Measured properties

- SiO2 (P42/mnm, 300 K): Decrease (positive means lower) of the 300 K pressure of the transition from rutile-type stishovite to CaCl2-type silica for each 0.01 Al per formula unit, from 55 GPa when undoped; linear up to about 0.06 Al, with about one H per three Al: value (measured) 6.7 GPa per 0.01 Al per formula unit